LaRu4As12 is a metal, with no forbidden gap.

La3AsS5Br2 is known to have a forbidden gap of 2.83 eV.

La0.75Y0.25 has no forbidden gap: it is a metal.

Lanthanum diantimonide (LaSb2) is metallic, so its forbidden gap is 0 eV.